composition, source, value [1]
"Ca2SnO4 (Pbam, powder, 295 K): Pressure derivative of the bulk modulus, K0' = dK/dP at zero pressure, from a third-order Vinet fit to room-temperature cell volumes up to 10 GPa (K0 = 125 GPa); positive means stiffening under hydrostatic pressure", experimental, 4.7
KCl (Fm-3m): Elasto-optic constant p11 at 633 nm: change of 1/n^2 for light polarised along a cube axis per unit strain along that axis (tensile strain positive; a positive value means stretching lowers the refractive index), experimental, 0.21